formula & method & unit cell \\
\hline
Fe3.191Cr0.109Ge (P63/mmc) & experiment & a = 5.181 Å, c = 4.226 Å \\
SnS0.83Se1.17 (P-3m1) & experiment & a = 3.77 Å \\
K2BiAu (Cmcm) & experiment & a = 10.632 Å \\
C4H5O3N (P212121, 295 K) & experiment & a = 7.276 Å, b = 7.67 Å, c = 8.947 Å, 9.60 Å³ per atom \\
Ca3Zn3Te2O12 (Ia-3d) & experiment & a = 12.632 Å, 12.60 Å³ per atom \\
Na5LuMo4O16 (I41/a) & experiment & a = 11.323 Å, c = 11.385 Å, 14.04 Å³ per atom \\
Co0.42Pt0.58 (Fm-3m) & experiment & a = 3.801 Å \\
K1.6Rb0.4PdC2 (P-3m1, 295 K) & experiment & a = 5.148 Å, c = 5.286 Å \\